When Al2O3 (R-3c) is measured, the elastic constant C12 is 162.7 GPa.
Researchers measured TeO2 (P41212, 303 K) and found that its elastic constant C12 is 51.1 GPa.
When KNO3 (Pnma, by ultrasonic pulse echo, on a single crystal) is measured, the elastic constant C12 is 11 GPa.
Researchers measured ZnS (F-43m, 300 K) and found that its elastic constant C12 is 65.3 GPa.
When InAs (F-43m) is measured, the elastic constant C12 is 45.26 GPa.
Researchers measured AlNi3 (Pm-3m) and found that its elastic constant C12 is 148 GPa.
When Fe79.6Ga20.4 (Im-3m) is measured, the elastic constant C12 is 144.8 GPa.
Researchers measured Cr3Si (Pm-3n) and found that its elastic constant C12 is 98.7 GPa.
Researchers measured VN (Fm-3m, film) and found that its elastic constant C12 is 135 GPa.
When Zr (P63/mmc, 300 K) is measured, the elastic constant C12 is 72.5 GPa.
When Th (Fm-3m, 300 K) is measured, the elastic constant C12 is 48.9 GPa.
When BaLiF3 (Pm-3m) is measured, the elastic constant C12 is 46.5 GPa.
When ZrSiO4 (I41/amd, zircon, 293 K) is measured, the elastic constant C12 is 75.3 GPa.
Researchers measured TbVO4 (I41/amd) and found that its elastic constant C12 is 55 GPa.
Researchers measured CH4N2O (P-421m, 293 K) and found that its elastic constant C12 is 10.7 GPa.
Researchers measured Cu (Fm-3m) and found that its elastic constant C12 is 122 GPa.